Values from experiment

[measured] Ag3PbSb3S7 (Fm-3m, 298 K): unit cell = a = 5.71 Å
[measured] CsZrCuSe3 (Cmcm, 153 K): unit cell = c = 10.21 Å
[measured] V2CdP2O9 (Pnma): unit cell = a = 14.31 Å, b = 6.32 Å, c = 7.25 Å, 11.7 Å³ per atom
[measured] VCrMoO7 (P-1, 293 K): unit cell = 13.9 Å³ per atom